Table 1. Band gap of some solids
Material	Eg (eV)
Ag8GeS6	1.39
IrGe	0
GeSnS3	2.23
Cu1.92Zn0.98Ge0.18Si0.85Se4	1.95
Y6Ge2.5S14	1.71
Sr3GeOS4	4.1